| Compound | E_g (eV) |
|---|---|
| CsSnBr0.99Cl2.01 | 2.42 |
| CoCl₂ | 3.35 |